vanadium(III) oxychloride (VOCl)
Gap: 2.0 eV

CsPbBr2.1Cl0.9
Gap: 2.47 eV